Going from EuMn₂P₂ to Eu₂CuO₄, the band gap rises from 0.68 eV to 1.7 eV. It takes 1.79 eV to lift an electron across the band gap of EuErCuSe₃. EuPt₄Ge₁₂ is a metal (Eg = 0 eV).